The valence and conduction bands of Cs₂AgSbBr₆ are separated by approximately 1.64 eV.

AgMg is metallic, so its band gap is 0 eV.

Consider Ag₂Ta₄O₁₁, which has a band gap of 3.9 eV.

Consider AgF, which has a band gap of 2.8 eV.